For Ce2Rh3Si5, the band gap is zero. CeSi2 is a metal, with no band gap. How wide is the band gap in Si3N4? It's approximately 5.05 eV. The band gap of Zr2Ru3Si4 is 0 eV, as it is metallic. The valence and conduction bands of Si4P4Ru are separated by about 1.9 eV. With a band gap of around 0.34 eV, OsSi is a narrow-gap material.